The band gap is 3.37 eV in MgTi₂(PO₅)₂, against 2.43 eV in LiMgP.